Hg3Bi2S2Cl8 is a wide-gap material with a band gap of about 3.26 eV.

The valence and conduction bands of SrBi2Nb2O9 are separated by 3.43 eV.

Bi3O4Cl possesses a band gap of 2.8 eV.

With a band gap of 0.89 eV, Sr3BiN is a semiconductor.